SrNi5As3
Band gap: 0 eV

RhAsSb
Band gap: 0.4 eV